Measured properties

Te2Ir (Pa-3, powder): Highest Ir content x reached in pyrite-type IrxTe2 made at 5 GPa and 1673 K: about 7% of the Ir sites stay vacant, and any further Ir segregates as metal | experimental | value 0.93 Ir atoms per Te2